Some typical values of the band gap are 2.96 eV for Sr3Ge2O4Se3, 3.12 eV for Ba2SrSc2Cu2S2O5, 4.0 eV for strontium pyroantimonate and 0 eV for SrSn4.